Laboratory data

C20H26N2O4 (P-1) | measured | melting point 411 K